Energy gap
- zirconium diselenide: 1.2 eV
- LaSbSe2O: 1.0 eV
- Cu2.06Zn1.02Ge0.57Si0.41Se4: 1.54 eV
- KPAuSe3: 1.93 eV